Consider Ce₃Br(SiS₄)₂, which has a band gap of 2.82 eV. Ce₄Si₃S₁₂ has a 2.38 eV band gap. For PrSF, $E_g$ = 2.6 eV. For thorium monosulfide (ThS), the band gap is zero. The band gap of Cs₂SnS₁₄ is 2.44 eV. CsDyZnS₃ has a 3.84 eV band gap. What is the band gap of sulphur (S)? It is around 2.6 eV. It takes around 2.42 eV to lift an electron across the band gap of RbEr₂AsS₇. For Ag₈GeS₆, $E_g$ = 1.39 eV. Lead thiohypodiphosphate (Pb₂P₂S₆) is known to have a band gap of 2.57 eV.